Band gap
- FeGeU: 0 eV
- Ge3Rh5: 0 eV
- Sr1.31Pb0.69GeSe4: 1.65 eV
- BaGe7P12: 1.6 eV